| formula | unit cell, measured |
|---|---|
| Cd4GeSe6 (Cc, 293 K) | 26.3 Å³ per atom |
| AlMn2B2 (Cmmm, powder) | a = 2.92 Å, b = 11.07 Å, c = 2.9 Å |